Li₂MnO₃ ($E_g$ = 2.17 eV) is a semiconductor. What is the band gap of LiAg₃(RuO₃)₂? It is approximately 0.1 eV. Li₂CdGeSe₄ exhibits a band gap of 2.5 eV. Li0.02Mg0.99Zr0.99N2 is a semiconductor with a band gap of around 2.0 eV.